The valence and conduction bands of CdEr2S4 are separated by 1.8 eV.

Consider ErPdSb, which has an energy gap of about 0.28 eV.

CsZnErTe3 exhibits an energy gap of about 2.12 eV.

How wide is the energy gap in MgEr2S4? It's approximately 2.38 eV.

Er2Fe3Si5 is a metallic conductor, and has no energy gap.

ErCrO3 possesses an energy gap of around 3.28 eV.